| formula | unit cell, experimental |
|---|---|
| CsSmCdSe3 (Cmcm, 153 K) | a = 4.3 Å, b = 15.78 Å, c = 11.2 Å, 31.7 Å³ per atom |
| C16H12N8PdPtS4 (C2/m, 298 K) | 14.3 Å³ per atom |
| C7H20N3P3F18 (R3, ferroelectric trigonal perovskite, 300 K) | a = 7.84 Å |
| H8WN3O3F3 (P-1) | 10.5 Å³ per atom |
| FePO4 (P3121, 173 K) | a = 5.02 Å, c = 11.23 Å, 13.6 Å³ per atom |
| ZrTe3O8 (Ia-3, 293 K) | a = 11.31 Å, 15.1 Å³ per atom |
| AgSnF6 (P-1) | 14.7 Å³ per atom |
| Co2Fe0.9Cr0.1Si (Fm-3m, cubic L2_1 Heusler, 300 K) | a = 5.65 Å |
| BaSrFe4O8 (P-31m) | a = 5.41 Å, c = 8.07 Å, 14.6 Å³ per atom |
| NpPS4 (I41/acd, 296 K) | a = 10.85 Å, c = 19.25 Å, 23.6 Å³ per atom |
| TiBrN (Pmmn) | a = 3.35 Å, b = 3.93 Å |
| Cs2SnH6O12 (P-3, 150 K) | a = 7.56 Å, c = 5.11 Å, 12.0 Å³ per atom |
| CaFeSi2O6 (C2/c) | 11.2 Å³ per atom |
| Ni2P2O7 (P21/c) | 10.7 Å³ per atom |
| Sn2Se3S (P-3m1) | c = 6.08 Å |
| V0.5Nb1.5SC (P63/mmc, 293 K) | a = 3.27 Å, c = 11.39 Å |
| Rb2Sn2O3 (R-3m) | a = 6.09 Å, c = 15.1 Å, 23.1 Å³ per atom |
| Sr3SiO (Pnma, powder) | a = 7.12 Å, b = 10.07 Å, c = 7.12 Å |
| Y2O3 (Ia-3, 295 K) | a = 10.6 Å, 14.9 Å³ per atom |
| NbBr4 (C2/m, 298 K) | 28.9 Å³ per atom |
| Pd (Fm-3m) | a = 3.96 Å, 15.5 Å³ per atom |
| ReI3 (P21/m) | 35.9 Å³ per atom |
| LaPt1.8Ge2.2 (P4/nmm) | a = 4.39 Å, c = 10.05 Å |
| TiGe2 (Fddd) | a = 5.03 Å, b = 8.59 Å, c = 8.86 Å, 16.0 Å³ per atom |